In the laboratory, C5H7ON5Cl2 (Pnma, 100 K) shows a unit cell of a = 13.59 Å, b = 6.48 Å, c = 9.86 Å, 10.9 Å³ per atom.
According to lab measurements, Sr0.8Na0.1La0.1TiO3 (Pm-3m) has a unit cell of a = 3.9 Å.
According to lab measurements, BaAgBi (P63/mmc) has a unit cell of a = 4.95 Å, c = 9.15 Å, 32.4 Å³ per atom.
In the laboratory, C18H12CoN2S2 (P21/c, 192 K) shows a unit cell of 10.1 Å³ per atom.